MgSiN2 has a band gap of 5.6 eV. The band gap in Ca2Si amounts to around 0.9 eV. CeFe9Si4 has a band gap of 0 eV. It is a metal. For MgSiAs2, the band gap is 1.83 eV. The conduction band of Ca0.999Eu0.001MgSi2O6 lies 7.9 eV above its valence band. Co2Si has no band gap: it is a metal.